| Material | Bandgap (eV) |
|---|---|
| CaHg₃ | 0 |
| Ca₃Ir₄Ge₁₃ | 0 |
| calcium monosulfide (CaS) | 4.4 |
| calcium thioaluminate (CaAl₂S₄) | 4.63 |
| CaSiN₂ (orthorhombic) | 4.16 |
| Ca6As1.01Sb0.99N2 | 1.5 |